How wide is the gap in thallium arsenic selenide (Tl₃AsSe₃)? It's approximately 1.3 eV.

What is the gap of BaNi₂As₂? It has none, as it is a metal.

For Pb₁₉As₂₆S₅₈, the gap is around 1.59 eV.

In₃As₂P is known to have a gap of 0.7 eV.